The valence and conduction bands of Ag2SrSiS4 are separated by approximately 2.08 eV.

The band gap in Pb9Sb22S42 amounts to 1.48 eV.

Iron germanium sulfide's band gap is approximately 1.36 eV.

The band gap in KGaSnS4 amounts to 2.1 eV.